La₃Sb₄Au₃'s band gap is approximately 0.15 eV.

Au₂Bi has a band gap of 0 eV. It is a metal.

What is the band gap of La₂Au₃Sn₆? It has none, as it is a metal.

What is the band gap of UAu₂Al? It has none, as it is a metal.

ScAlAu₂ is a metallic conductor, and has no band gap.

CeAuAl₃ is a metal, with no band gap.

With a band gap of about 1.6 eV, Cs₂Au₂Br₆ is a semiconductor.

BaAu₂S₂ possesses a band gap of 2.49 eV.

AuMn is metallic, so its band gap is 0 eV.

The band gap of Rb₂Au₂Cd₂S₄ is around 2.81 eV.